Gap
- BaSr₂Sc₂Cu₂S₂O₅: 3.21 eV
- Sr₃Sc₂Cu₂Se₂O₅: 2.9 eV